The accepted value for the band gap of Cu3YSe3 is 0.88 eV.

Cu3AsS3 is a semiconductor. Its band gap is 1.0 eV.

Take the band gap of NdCuO2 to be 3.14 eV.

Li3CuO3 has a 0.88 eV band gap.

Cu2HgGeS4 is a semiconductor whose band gap is 1.6 eV.

K2Cu2GeS4 possesses a band gap of 2.3 eV.

Cu2Ga2.4ZnS5.6 (Eg = 2.3 eV) is a semiconductor.

For Cu3Cd2In3S8, the band gap is around 1.43 eV.

CuBaSiTe3's band gap is around 1.65 eV.

The band gap in Cu2ZnGeSe4 amounts to about 1.63 eV.